What is the bandgap of La0.92Bi1.08S3? It is 0.98 eV. CaBi3 has no bandgap: it is a metal.